Band gap
- Pb0.88Ge0.12Se: 0.28 eV
- molybdenum(IV) selenide: 1.1 eV
- Nd4Se3O4: 1.87 eV
- Bi1.5Sb0.5Te1.7Se1.3: 0.24 eV
- KPAuSe3: 1.93 eV
- germanium monoselenide: 1.16 eV
- Pb0.94Ge0.06Se: 0.28 eV
- Tl2SiSe3: 2.1 eV
- Cu1.1Al0.9Se1.9: 2.61 eV
- CsGaSe3: 2.17 eV